Laboratory data

As measured, La4In5S13 (Pbam) is found to have a unit cell of a = 11.843 Å, b = 21.393 Å, c = 4.061 Å, 23.38 Å³ per atom.
C6H14O6NCl (P21, 295 K) was studied experimentally, and its unit cell equals 9.44 Å³ per atom.
CdP2H6O7 (P-1) was studied experimentally, and its unit cell equals 10.47 Å³ per atom.
BaMnAsF (P4/nmm, powder, tetragonal ZrCuSiAs-type, 4 K) was studied experimentally, and its unit cell equals a = 4.264 Å, c = 9.559 Å.